Table 1. Energy gap of some solids
Material	Eg (eV)
ThIr	0
ThNCl	3.79
Th₃As₄	0.43
Th	0
ThTl₃	0
SeTh	0